Consider HgEuGeSe₄, which has a band gap of 1.97 eV.

Pd₄Se has a band gap of 0 eV. It is a metal.

KH₃(SeO₃)₂ exhibits a band gap of 4.88 eV.

The conduction band of EuCu₂SnSe₄ lies about 1.55 eV above its valence band.

With a band gap of about 1.75 eV, Cu2CdGeS2.4Se1.6 is a semiconductor.

For LaFS0.51Se0.49, E_g = 2.35 eV.

In₂Se₃ (R3m) has a 1.35 eV band gap.

For Tl₂SnSe₃, the band gap is 1.3 eV.

For Al0.66In1.34Se3, the band gap is about 2.2 eV.

AgPbBiSe₃ is known to have a band gap of around 0.48 eV.